Bi(BO2)3 has a 4.55 eV gap.

Consider CrTaO4, which has a gap of about 2.82 eV.

Co2O3 and Zn2GeO4 have gaps of 1.8 and 4.68 eV, respectively.

What is the gap of Gd2CuO4? It is about 1.41 eV.

YbFeO3 is known to have a gap of 2.1 eV.

Nd2Sn2O7 possesses a gap of 3.5 eV.

The gap in SrPd3O4 amounts to 0.22 eV.

CdTiO3's gap is about 2.8 eV.

How wide is the gap in Sr2ScO3CuSe? It's approximately 2.95 eV.